Cd(SbO3)2
Bandgap: 3.48 eV

Sc3FeC4
Bandgap: 0 eV

CoSc
Bandgap: 0 eV

scandium monocarbide (ScC)
Bandgap: 0 eV

Cu3ScS3
Bandgap: 1.86 eV

Sr4Sc2O6Ni2P2
Bandgap: 0 eV

scandium oxide (Sc2O3)
Bandgap: 6.0 eV

Sc6NiTe2
Bandgap: 0 eV

Sc5Si3
Bandgap: 0 eV

Ba2SrSc2Cu2S2O5
Bandgap: 3.12 eV